The band-gap energy is 3.65 eV for Cs2NaYI6, 2.61 eV for Na3BiO4, 2.62 eV for Na6Cd7S10, 1.3 eV for NaSbSe2, 0 eV for NaSn2As2 and 2.07 eV for Na3CuSnSe4.